LiGa0.55In0.45Te2 possesses a band gap of 1.84 eV. KAl0.33Te1.67O6 is a semiconductor. Its band gap is 2.05 eV. How wide is the band gap in SnSe0.8Te0.2? It's approximately 0.6 eV. For PbGd2Te4, E_g = 0.46 eV. Ge3Bi2Te6 possesses a band gap of approximately 0.24 eV. For ZnSe0.91Te0.09, the band gap is approximately 2.42 eV. The valence and conduction bands of Ca2CdTeO6 are separated by 3.9 eV. Going from dithallium tritelluride (Tl2Te3) to manganese orthotellurate, the band gap rises from 0.7 eV to 2.6 eV. For copper gallium telluride (CuGaTe2), E_g = 1.23 eV.